compound, source, value [1]
"B13C2 (R-3m, trigonal boron carbide, ordered, 293 K): K' from third-order Birch-Murnaghan fit", measured, 3.2
"Al2O3 (R-3c): isothermal Anderson-Grüneisen parameter δT = dln(thermal expansion coefficient)/dln(volume) (positive where compression lowers the expansion coefficient), as one mean over a wide range of temperature, from the bulk modulus's measured fall on heating", measured, 5.21